The conduction band of cadmium ferrite lies 2.3 eV above its valence band. For strontium orthovanadate, the forbidden gap is 3.75 eV.